Ti3Bi has no bandgap: it is a metal.

How wide is the bandgap in TiOCl? It's 1.8 eV.

The valence and conduction bands of Ti4O7 are separated by around 0.25 eV.

SnZr0.58Ti0.42Se3 is characterized by a bandgap of 0.78 eV.